K2Cu2Sn2Se6 (E_g = 1.04 eV) is a semiconductor. SnIn4S8 is a semiconductor. Its band gap is 2.0 eV. Sn2SbS2I3 is a semiconductor whose band gap is approximately 1.5 eV. What is the band gap of Tl0.8In0.8Sn0.2Se2? It is 1.79 eV.